RbPb2Br5
Energy gap: 3.51 eV

Rb3Bi2Br9
Energy gap: 2.62 eV

RbCu2VS4
Energy gap: 1.45 eV

RbSb
Energy gap: 0.88 eV

Rb6(PS5)(P2S10)
Energy gap: 2.3 eV

Rb2Hg3Sn2S8
Energy gap: 2.4 eV

RbCuZrS3
Energy gap: 1.44 eV

RbGaGeS4
Energy gap: 3.26 eV

RbPAuSe3
Energy gap: 1.95 eV

RbTaGeS5
Energy gap: 1.92 eV